For chromium disilicide, the gap is 0.35 eV. IrCr3 is a metallic conductor, and has no gap. Dichromium nitride is metallic, so its gap is 0 eV. How wide is the gap in Sr2CrNbO6? It's 2.36 eV. Cr3B2 is a metal (E_g = 0 eV). The accepted value for the gap of silver chromium diselenide (AgCrSe2) is about 0.5 eV.